The band gap of Ir2Si2Th is 0 eV, as it is metallic. The band gap of ThRh3 is 0 eV, as it is metallic. ThC is a metal ($E_g$ = 0 eV). C2CoTh is a metal, with no band gap. With a band gap of about 2.95 eV, KThCuS3 is a semiconductor. ThSO is known to have a band gap of around 2.22 eV. What is the band gap of ThP? It has none, as it is a metal. ThNF is a semiconductor. Its band gap is 3.0 eV. Th is a metallic conductor, and has no band gap. CrSiTe3's band gap is 0.4 eV.